For PbTe0.5Se0.35S0.15, E_g = 0.33 eV. Pb0.8Sn0.2S exhibits a bandgap of 1.22 eV. PbGa2GeS6 exhibits a bandgap of about 2.37 eV. The valence and conduction bands of La2PbSe4 are separated by approximately 1.26 eV. AgPbBiTe3's bandgap is 0.28 eV. The accepted value for the bandgap of Pb2P2Se6 is around 1.88 eV. The accepted value for the bandgap of Sr1.3Pb0.7GeSe4 is 1.65 eV. Another example is Pb2V3Se5O18, with a bandgap of approximately 3.14 eV. PbSb2S4 and Tl4PbI6 have bandgaps of 1.13 and 2.35 eV, respectively.